Cs(SbS2)2 exhibits a band gap of 2.05 eV. SrScCuS3 ($E_g$ = 2.24 eV) is a semiconductor.